Eg(ytterbium(II) sulfide) = 1.0 eV.

Ytterbium vanadate is a wide-gap material. Its gap is about 3.79 eV.

Consider YCuTe₂, which has a gap of 0.6 eV.

Diyttrium trichloride is a semiconductor. Its gap is 1.14 eV.

YNi₅ is a metallic conductor, and has no gap.

YGa₅Co has no gap: it is a metal.

What is the gap of Bi₂YO₄Cl? It is 2.5 eV.

Yttrium scandium aluminum garnet's gap is 6.0 eV.

Y₂Ta₂O₅N₂ possesses a gap of approximately 2.2 eV.

YCo₉Si₄ is a metal, with no gap.